For strontium iron molybdate (Sr₂FeMoO₆), the band gap is zero. What is the band gap of Bi₄Cl₃IO₄? It is about 2.24 eV. Eg(LaTaO₂N) = 1.9 eV. The conduction band of Zn0.24Ga0.76N0.76O0.24 lies approximately 2.78 eV above its valence band. Another example is CsNbWO₆, with a band gap of approximately 3.5 eV. Bi₂Fe₄O₉ possesses a band gap of approximately 2.1 eV. Take the band gap of samarium tantalate to be around 3.68 eV. The accepted value for the band gap of cobalt titanate (CoTiO₃) is approximately 2.25 eV. CsMg0.25W1.75O6 and SrTa₂O₆ (orthorhombic) have band gaps of 3.5 and 4.4 eV, respectively.